CsSnBrCl2 has a 2.42 eV band gap. Cs2SnBr4.25Cl1.75 has a band gap of 3.33 eV. Cd4P2Cl3's band gap is around 2.21 eV. Niobium pentachloride is a semiconductor whose band gap is around 2.7 eV.